Consider Cu2.06Zn1.02Ge0.57Si0.41Se4, which has a bandgap of 1.54 eV. Another example is germanium arsenide, with a bandgap of 0.8 eV. The bandgap in iron thiogermanate (Fe2GeS4) amounts to 1.36 eV. LiLa3GeS7 is characterized by a bandgap of approximately 3.02 eV. For cadmium germanium phosphide, the bandgap is approximately 1.8 eV. Consider Cu2ZnSn0.3Ge0.7S4, which has a bandgap of approximately 1.98 eV. KEuGeS4 is a semiconductor whose bandgap is 1.71 eV. E_g(bismuth germanate (Bi4Ge3O12)) = 4.1 eV. Cu2.09Zn1.06Ge0.95Se4 has a 1.31 eV bandgap. With a bandgap of around 0.17 eV, Tl2GeTe5 is a narrow-gap material.